Experimental results

Q: What unit cell has been measured for NbTe4 (P4/mcc)?
A: a = 6.503 Å, c = 6.833 Å.